Values from experiment

K3UO2F5 (I41/a) by measurement -> unit cell a = 9.16 Å, c = 18.17 Å, 17.3 Å³ per atom